{"formula": "CdSiP2 (I-42d, at 1067 nm, in the basal plane)", "source": "lab-measured", "refractive index": 3.16}
{"formula": "Zn0.95Fe0.05Al2O4 (Fd-3m, doped, gahnite)", "source": "lab-measured", "refractive index": 1.7778}
{"formula": "Sr2SiO4 (P21/c, at 656 nm, greatest principal value)", "source": "lab-measured", "refractive index": 1.752}
{"formula": "CuCr0.97Mg0.03O2 (R-3m, film, 300 nm, at 1100 nm)", "source": "lab-measured", "refractive index": 2.3}
{"formula": "TlInS2 (C2/c, in the basal plane, 300 K)", "source": "lab-measured", "refractive index": 2.56}
{"formula": "Na2SeO4 (Fddd, powder, at 589 nm, least principal value)", "source": "lab-measured", "refractive index": 1.506}
{"formula": "CO2 (Pa-3, film, at 1000 nm)", "source": "lab-measured", "refractive index": 1.41}
{"formula": "KTa0.75Nb0.25O3 (Pm-3m, at 1539 nm)", "source": "lab-measured", "refractive index": 2.1735}
{"formula": "Ga2O3 (R-3c, film, along c)", "source": "lab-measured", "refractive index": 1.94}
{"formula": "Na2CaSiO4 (P213, powder, at 589 nm)", "source": "lab-measured", "refractive index": 1.594}
{"formula": "C (Fd-3m, at 589 nm)", "source": "lab-measured", "refractive index": 2.418}
{"formula": "Al0.618Ga0.382N (P63mc, at 632.8 nm, along c)", "source": "lab-measured", "refractive index": 2.222}
{"formula": "ThO2 (Fm-3m, at 390 nm, fluorite, 300 K)", "source": "lab-measured", "refractive index": 2.18}
{"formula": "BaCO3 (Pnma, at 589 nm, greatest principal value)", "source": "lab-measured", "refractive index": 1.677}
{"formula": "CaNb2O6 (Pbcn, along b)", "source": "lab-measured", "refractive index": 2.1}
{"formula": "LiTaO3 (R3c, at 600 nm, in the basal plane)", "source": "lab-measured", "refractive index": 2.1834}
{"formula": "MoSe2 (P63/mmc, at 1550 nm, layered, uniaxial, in the basal plane)", "source": "lab-measured", "refractive index": 4.21}
{"formula": "LiLu0.995Ho0.005F4 (I41/a, at 543 nm, along c)", "source": "lab-measured", "refractive index": 1.488}
{"formula": "Fe2.9Mg0.1P2H8O12 (P21/c, at 589 nm, middle principal value)", "source": "lab-measured", "refractive index": 1.667}
{"formula": "N4H4 (Pmna, powder, at 589 nm, greatest principal value)", "source": "lab-measured", "refractive index": 1.688}
{"formula": "CaI2O6 (P21/c, at 589 nm, greatest principal value)", "source": "lab-measured", "refractive index": 1.888}
{"formula": "KH2AsO4 (I-42d, powder, at 589 nm, in the basal plane)", "source": "lab-measured", "refractive index": 1.562}
{"formula": "Pb2SO5 (C2/m)", "source": "lab-measured", "refractive index": 1.928}
{"formula": "Si (Fd-3m, at 10000 nm, diamond cubic, 20 K)", "source": "lab-measured", "refractive index": 3.375}